Some typical values of the bandgap are 0 eV for MoAl₂, 0 eV for PrMo₆Se₈, 0 eV for Ba₂Mo₁₅Se₁₉, 0.15 eV for K0.3MoO3, 0 eV for Mo₆Se₈, 0 eV for lanthanum molybdenum sulfide, 3.8 eV for Mn0.47Zn0.53SiN2, 2.5 eV for RbTaN₂, 5.1 eV for C₄H₁₀N₂O₄ and 2.4 eV for calcium tantalum oxynitride (CaTaO₂N).